Measured properties

| compound | unit cell, lab-measured |
|---|---|
| Sr2MnCuSO3 (P4/nmm) | a = 3.831 Å, c = 15.951 Å, 14.63 Å³ per atom |
| Rb2MoSeO6 (Pnma) | a = 7.805 Å, b = 6.188 Å, c = 14.405 Å, 17.39 Å³ per atom |